Ba3Zr2S7 has a 1.28 eV band gap.

The conduction band of BaFe2S3 lies 0.16 eV above its valence band.

BaCuTeF exhibits a band gap of 2.3 eV.

Ba2ZnTeO6 has a 3.52 eV band gap.

BaY2NiO5 possesses a band gap of approximately 2.3 eV.

What is the band gap of Ba0.928Ca0.072Si2? It is about 1.17 eV.

Ba2YInSe5's band gap is around 2.31 eV.

How wide is the band gap in YAB? It's 7.5 eV.

B2Ir3Th is a metal (E_g = 0 eV).

For BMo2, the band gap is zero.